Laboratory data

CaPHO4 (P1) by measurement -> unit cell 11.05 Å³ per atom
SrYSi4N7 (P63mc, powder, hexagonal BaYbSi4N7 type) by measurement -> unit cell a = 6.016 Å, c = 9.789 Å
CeCuZnAs2 (P-3m1) by measurement -> unit cell a = 4.188 Å, c = 6.854 Å
SnPbS2 (Pnma) by measurement -> unit cell b = 4.086 Å
UFe2Si2 (I4/mmm) by measurement -> unit cell a = 3.945 Å
AgPd3 (Fm-3m) by measurement -> unit cell a = 3.945 Å
Ge3Os2 (Pbcn) by measurement -> unit cell a = 11.407 Å, b = 9.19 Å, c = 5.709 Å, 14.96 Å³ per atom
Ba0.5Sr0.5MnO3 (P63/mmc, 4H hexagonal perovskite, 300 K) by measurement -> unit cell a = 5.551 Å, c = 9.14 Å